Table 9. Band gap of some solids
Material	E_g (eV)
KCuCe₂S₆	1.8
CeYbS₃	1.3
CePd₂Al	0
KCeSiS₄	2.68
K₄Ce₂Ta₁₀O₃₀	2.3
cerium niobate	3.25